Some typical values of the band gap are 0.93 eV for Cu0.2Ag0.8InTe2, 0.17 eV for InSb, 2.8 eV for Ba3In2O6, 0.1 eV for Ba4In8Sb16, 0 eV for CeCoIn5 and 1.99 eV for In0.4Ga1.6HgSe4.